Fe2P (P-62m, by magnetisation measurements, on a single crystal) | measured | net moment 2.94 μB per formula unit
Fe3O4 (Fd-3m, on a bulk sample) | measured | net moment 4.07 μB per formula unit